Cs2TiBr6 (Eg = 1.8 eV) is a semiconductor. Rb2SnBr3Cl3 is characterized by a band gap of approximately 3.14 eV. The valence and conduction bands of Cs2PdBr6 are separated by 1.6 eV. For Mo6S6Br2, the band gap is zero. Mo6S3Br6 is a semiconductor. Its band gap is approximately 1.64 eV. K2TeBr6 is a semiconductor whose band gap is 2.17 eV. With a band gap of approximately 1.6 eV, Cs2Au2Br6 is a semiconductor. BiSeBr exhibits a band gap of 1.5 eV. NiBr2 possesses a band gap of approximately 3.5 eV. The accepted value for the band gap of CsPbBr0.3Cl2.7 is 2.86 eV.